The valence and conduction bands of HfS1.36Se0.64 are separated by about 1.66 eV.

Take the energy gap of Hf3Co(CuS4)2 to be 0.22 eV.

Hf5Ge3 is metallic, so its energy gap is 0 eV.

HfS1.6Se0.4 possesses an energy gap of 1.73 eV.

The valence and conduction bands of hafnium disulphide (HfS2) are separated by 1.96 eV.

Hf5Re24 is a metal ($E_g$ = 0 eV).

What is the energy gap of Hf2Ge? It has none, as it is a metal.

Hafnium dioxide (HfO2) possesses an energy gap of approximately 5.8 eV.

For trihafnium tetranitride (Hf3N4), $E_g$ = 1.8 eV.

HfRh is a metal ($E_g$ = 0 eV).